Another example is Zn3WN4, with a band gap of 4.0 eV.

Sr2WO5's band gap is around 4.0 eV.